Some typical values of the band-gap energy are 1.9 eV for ZFO, 2.8 eV for cadmium titanium oxide, 9.0 eV for Al2O3 (sapphire), 7.52 eV for BaAlBO3F2, 2.4 eV for BiZn2VO6, 3.35 eV for Ba0.4Sr0.6Nb2O6, 8.3 eV for La2CaB10O19, 2.81 eV for Bi2InTaO7, 3.3 eV for Ba2ZrTiO6 and 1.1 eV for bismuth nickel oxide (BiNiO3).